With a band gap of approximately 2.12 eV, CuY3GeS7 is a semiconductor.

Cu(NCS)2 is characterized by a band gap of 1.3 eV.

It takes 3.15 eV to lift an electron across the band gap of Ca2GeGa2S6O.

As4S4 is a semiconductor with a band gap of approximately 2.5 eV.

Take the band gap of La5Ti2AgS5O7 to be 2.2 eV.

How wide is the band gap in La2S3? It's 2.8 eV.